How wide is the band gap in nickel dichloride? It's approximately 4.7 eV. For MgTi(NiSb)2, E_g = 0.22 eV.